The bandgap in Li2O amounts to approximately 8.0 eV.

The conduction band of CsTi0.5W1.5O6 lies 3.5 eV above its valence band.

Going from BaTi4O9 to Ca0.999Eu0.001MgSi2O6, the bandgap rises from 3.7 eV to 7.9 eV.

How wide is the bandgap in Dy4O4Se3? It's approximately 1.32 eV.

LaCoPO is metallic, so its bandgap is 0 eV.